Experimental results

Experiments find that SrTiO3 (Pm-3m, from extrapolating the gap's dependence on temperature) has a zero-point shift of the gap of -336 meV.